Values from experiment

According to lab measurements, MgI2 (P-3m1) has a melting point of 907.1 K.
In the laboratory, BrF5 (Cmc21) shows a melting point of 213 K.
According to lab measurements, SrWO4 (I41/a) has a melting point of 1808 K.
According to lab measurements, AgNO3 (R3m) has a melting point of 483 K.
In the laboratory, HfC (Fm-3m) shows a melting point of 4201 K.
According to lab measurements, CoO (Fm-3m) has a melting point of 2103 K.
In the laboratory, FeB (Pnma) shows a melting point of 1931 K.
According to lab measurements, LiFePO4 (Pnma) has a melting point of 1233 K.
According to lab measurements, Ca3WO6 (P21/c) has a melting point of 2523 K.
In the laboratory, C6H3Cl3 (P212121) shows a melting point of 335.9 K.
According to lab measurements, BBr3 (P63/m) has a melting point of 227 K.
In the laboratory, K2NaAlF6 (Fm-3m) shows a melting point of 1225 K.
According to lab measurements, C22H7F5O2S3 (P21/c) has a melting point of 512 K.
According to lab measurements, Ag8GeS6 (F-43m, polycrystal) has a melting point of 1218 K.
In the laboratory, UB2 (P6/mmm) shows a melting point of 2658 K.
According to lab measurements, EuCdGeS4 (Ama2) has a melting point of 1270 K.